Table 9. Band gap of some solids
Material	$E_g$ (eV)
Pr	0
PrSi	0
Pr₄Se₃O₄	1.87
PrRu₄As₁₂	0
PrOs₄Sb₁₂	0
PrRh₂Si₂	0
BaPrCuS₃	2.1
Pr₃IrO₇	0.5
PrSF	2.6
PrMo₆Se₈	0